Experimental results

compound, source, value [1e-6 1/(K GPa)]
"MgCO3 (R-3c, powder): Pressure derivative of the volume thermal expansion coefficient of magnesite at constant temperature, (dα/dP)_T, from P-V-T data up to 8.6 GPa and 1285 K fitted with K0' free (K0 = 108 GPa, K0' = 2.33); negative means that the expansion coefficient falls under compression", experimental, -1.41